What is the band gap of LaMnO3? It is 1.1 eV. YSeBO2 exhibits a band gap of 3.45 eV. The conduction band of CsLiMoO4 lies around 4.2 eV above its valence band. The valence and conduction bands of Sr0.95Ti0.995Cu0.005O3 are separated by 3.3 eV. Take the band gap of ZnV2O6 to be approximately 2.09 eV. CuFeO2 is a semiconductor with a band gap of approximately 1.5 eV. Rh2O3 (I) has a 1.4 eV band gap. TbTaO4 is known to have a band gap of 4.0 eV. How wide is the band gap in Sr2Ni0.6Zn0.4TeO6? It's approximately 3.8 eV. Take the band gap of PbFe0.5Nb0.5O3 to be around 2.67 eV.